{"formula": "Hf (P63/mmc, 298.15 K)", "source": "measured", "heat capacity [J/(mol K)]": 25.7}
{"formula": "MgS (Fm-3m, 298.15 K)", "source": "measured", "heat capacity [J/(mol K)]": 45.6}
{"formula": "Fe2SiO4 (Pnma, 298.15 K)", "source": "measured", "heat capacity [J/(mol K)]": 131.8}
{"formula": "NaBF4 (Cmcm, 298.15 K)", "source": "measured", "heat capacity [J/(mol K)]": 120.3}
{"formula": "CH4N2S (P21/c, 298.15 K)", "source": "measured", "heat capacity [J/(mol K)]": 125.4}
{"formula": "AlH3 (R-3c, 298.15 K)", "source": "measured", "heat capacity [J/(mol K)]": 40.2}
{"formula": "SrRu2As2 (I4/mmm, polycrystal, 295 K)", "source": "measured", "heat capacity [J/(mol K)]": 120}
{"formula": "Li2Si2O5 (Ccc2, powder, 298.15 K)", "source": "measured", "heat capacity [J/(mol K)]": 144.7}